NbRuSi has no band gap: it is a metal. Nb3In is metallic, so its band gap is 0 eV. The band gap of Ti70Nb30 is 0 eV, as it is metallic. The band gap of Nb5Ge3 is 0 eV, as it is metallic.